Table 6. Bandgap of some solids
Material	$E_g$ (eV)
LiInS2	3.57
TlInS2	2.2
Tl0.8In0.8Sn0.2Se2	1.79
Tl2InGaTe4	0.88
CdIn2Se2S2	1.95
Ba2In2O5	2.94